Table 5. Energy gap of some solids
Material	$E_g$ (eV)
TbV2BiO8	2.62
DyV2BiO8	2.66
BiYWO6	2.71
niobium(IV) oxide	0.88